Experimental results

Si2Mo (I4/mmm): Solubility limit of Nb in tetragonal C11b MoSi2, as the fraction x of Mo sites in (Mo1-xNbx)Si2. In real samples Nb replaces Mo, not Si; above this amount a Nb-rich hexagonal C40 phase forms. Temperature not stated | experimental | value 0.039 fraction of Mo sites